Measured properties

[lab-measured] La3Ga5.5Ta0.5O14 (P321, at 589.3 nm, optically positive): birefringence = 0.0295
[lab-measured] CdAs2 (I4122, at 1300 nm, optically positive): birefringence = 0.36
[lab-measured] AgGaGe5Se12 (Fdd2, at 1064.2 nm): birefringence = 0.149
[lab-measured] Mg2.74Fe0.15Al0.16Si1.94H3.95O9 (P31m, at 589 nm, optically negative): birefringence = 0.008